Experimental results

formula, source, unit cell
NbN (P63/mmc), experimental, "a = 2.97 Å, c = 5.54 Å, 10.6 Å³ per atom"
"ScRuGe (P-62m, powder)", experimental, a = 6.95 Å
Sb3Au (Im-3m), experimental, "a = 6.08 Å, 28.1 Å³ per atom"
TiGe1.884Al0.116 (Fddd), experimental, "a = 8.61 Å, b = 5.03 Å, c = 8.81 Å"
CdO (Fm-3m), experimental, "a = 4.7 Å, 13.0 Å³ per atom"
"ZnO (P63mc, film)", experimental, "a = 3.23 Å, c = 5.23 Å"
Ba0.04Pb0.96TiO3 (P4mm), experimental, "a = 3.9 Å, c = 4.13 Å"
NaGaH8N4 (P21/c), experimental, 10.4 Å³ per atom
Y6Pb8OF32 (R-3), experimental, "a = 10.82 Å, c = 19.94 Å, 14.3 Å³ per atom"
Na4ZnP4H16C2N2O16 (P-1), experimental, 9.4 Å³ per atom
Li6HoB3O9 (P21/c), experimental, 10.0 Å³ per atom
"C8H8O3 (P-1, 120 K)", experimental, "a = 3.87 Å, b = 7.24 Å, c = 13.21 Å"
"C11H15AuCl2N2O2 (P1, 296 K)", experimental, 10.5 Å³ per atom
"Y5Ge4 (Pnma, 298 K)", experimental, "a = 7.64 Å, b = 14.7 Å, c = 7.71 Å, 24.0 Å³ per atom"
"GaPH15C6Cl3 (P21/c, 143 K)", experimental, 12.0 Å³ per atom
DyInAu (P-62m), experimental, "a = 7.69 Å, c = 3.9 Å, 22.2 Å³ per atom"